The band gap is 2.15 eV for Na₈Eu₂(Ge₂S₆)₂, 0.49 eV for NaCu₅S₃, 3.1 eV for Na₂W₄O₁₃, 3.12 eV for Na₂SrSnS₄, 0 eV for NaAg₂ and 2.4 eV for NaInSnS₄.